KTa0.5Nb0.5O3 possesses a gap of 3.6 eV. NbAgSe2O7 (E_g = 3.12 eV) is a wide-gap material.